The conduction band of Lu2EuSe4 lies approximately 1.7 eV above its valence band. With a bandgap of approximately 5.53 eV, lutetium gallium garnet is an insulator.